Cu₄SnS₄
Gap: 0.92 eV

LaNiSn
Gap: 0 eV

InCuSnS₄
Gap: 1.52 eV

K₂Cu₂Sn₂Se₆
Gap: 1.04 eV